It takes approximately 3.65 eV to lift an electron across the band gap of BaSn(PO4)2. The accepted value for the band gap of Ba3Sn0.87Bi2.13Se8 is about 0.79 eV. It takes about 2.49 eV to lift an electron across the band gap of Ba2SnSe3F2. Ba2ZnTeO6 possesses a band gap of 3.52 eV. KBa2Ta3O10 is a wide-gap material with a band gap of approximately 3.5 eV. Take the band gap of Ba3GeTeS4 to be around 2.5 eV.